Measured properties

formula, source, value [muB/Co]
"CoS2 (Pa-3, 10 K): Saturation moment per Co atom in the ferromagnetic state (Co spins parallel), at 10 K", experimental, 0.83